Experimental results

As measured, DyFeGe2O7 (P21/m) is found to have a unit cell of 12.25 Å³ per atom. As measured, C9H8Cl3NO2 (P-1, 298 K) is found to have a unit cell of 11.89 Å³ per atom. B2W (P6/mmm) was studied experimentally, and its unit cell equals a = 3.02 Å, c = 3.05 Å, 8.03 Å³ per atom. As measured, V2CdP2O10 (P21/c) is found to have a unit cell of 11.81 Å³ per atom.